Another example is NH₄Be₂BO₃F₂, with an energy gap of 8.12 eV.

Another example is BaMgF₄, with an energy gap of about 9.5 eV.

For GaF₃, E_g = 9.8 eV.

With an energy gap of about 2.08 eV, CeSF is a semiconductor.

LaFS0.51Se0.49 is a semiconductor with an energy gap of 2.35 eV.

The energy gap in Ba₂SnSe₃F₂ amounts to about 2.49 eV.